$E_g$(In8S2.82Te12.18) = 1.12 eV.

B2S3 is a wide-gap material. Its band gap is approximately 3.7 eV.

Tl3VS4 has a 1.8 eV band gap.

BaHf0.365Zr0.635S3 exhibits a band gap of approximately 1.89 eV.

LiBa2GaS4 is a wide-gap material. Its band gap is approximately 3.54 eV.

Another example is PtS2, with a band gap of around 0.95 eV.